Table 7. Band-gap energy of some solids
Material	$E_g$ (eV)
BaCd₂P₂	1.46
lithium zinc phosphide	2.04